SnS1.6Se0.4
Energy gap: 1.9 eV

scandium(III) sulfide (Sc2S3)
Energy gap: 2.8 eV

Li2BaSnS4
Energy gap: 3.07 eV

copper iron tin sulphide
Energy gap: 1.5 eV